UGa3 has a band gap of 0 eV. It is a metal. The conduction band of UFe4P12 lies about 0.05 eV above its valence band. The band gap of U3Bi4Ni3 is approximately 0.1 eV. UNi2In has a band gap of 0 eV. It is a metal. For U2SnRh2, the band gap is zero. With a band gap of around 2.3 eV, uranium trioxide (UO3) is a semiconductor. UAsS has no band gap: it is a metal. The band gap of UPt2 is 0 eV, as it is metallic. For UIrGe, the band gap is zero. UAu2Si2 is a metallic conductor, and has no band gap.